Laboratory data

By experiment, one obtains for Li2Ni12P7 (P-6) a unit cell of a = 9.037 Å, c = 3.584 Å, 12.07 Å³ per atom.